| compound | Sommerfeld coefficient [mJ/(mol K²)], experimental |
|---|---|
| AlRuU (P-62m) | 45 |
| MgCu2 (Fd-3m, from the heat capacity) | 3.12 |
| LaCuGa3 (I4mm, from 2 to 7 K, from the heat capacity, on a polycrystal) | 4.2 |
| CeSn3 (Pm-3m) | 53 |
| NbS2 (P63/mmc, below 10 K, from the heat capacity, on a polycrystal) | 18.4 |
| C2RhU2 (I4/mmm, in the antiferromagnetic state, by specific heat, on a polycrystal) | 160 |
| Sc6FeTe2 (P-62m, from 1.9 to 3.5 K, from the heat capacity, on a polycrystal) | 73 |
| Ce2IrIn8 (P4/mmm, from the heat capacity, on a single crystal) | 1400 |
| CeMg3 (Fm-3m, in the antiferromagnetic state, at a low temperature, from the heat capacity, on a single crystal) | 370 |
| LaFeAsO (P4/nmm, in the orthorhombic, antiferromagnetic phase, at a low temperature, by relaxation calorimetry, on single crystals) | 2.66 |
| Ga (Cmce) | 0.6 |
| Y2Ni7 (R-3m, at low temperatures, by calorimetry, on a polycrystal) | 52.3 |
| Mo8Ga41 (R-3, from 1.77 to 3.53 K, from the normal-state heat capacity, on several crystals glued together) | 99.1 |
| Zr3Ir (I-42m, from the heat capacity, on a polycrystal) | 17.9 |
| Mo2C (Pbcn, at a low temperature, from the heat capacity, on a polycrystal) | 5.62 |
| KOs2O6 (Fd-3m, by heat-relaxation calorimetry, on a single crystal) | 70 |
| Ba5In4Bi5 (P4nc, from 3 to 7 K, from the normal state's heat capacity, on a single crystal) | 37.4 |
| LaNiSn (Pnma, at low temperatures, from the heat capacity) | 11.4 |
| CeSiRu (P4/nmm, from the specific heat) | 175 |
| LuH2 (Fm-3m, with about 5% of lutetium metal in the powder, below 7 K, from the heat capacity, on cold-pressed powders) | 2.1 |
| YNiGe3 (Cmmm, from the heat capacity, on a single crystal) | 3.6 |
| CrSb2 (Pnnm, roughly, within experimental error, below 7 K, from the heat capacity, on a single crystal) | 0 |
| Sc (P63/mmc) | 10.34 |
| SrNi2As2 (I4/mmm, from 0.7 to 3 K, from the heat capacity, on a single crystal) | 8.7 |